Li₂La₂Ti₃O₁₀
Band gap: 3.64 eV

CuTaO₃
Band gap: 2.23 eV